Band gap
- CeErS₃: 1.3 eV
- EuErCuS₃: 1.93 eV
- MgEr₂S₄: 2.38 eV
- ErMnO₃: 1.6 eV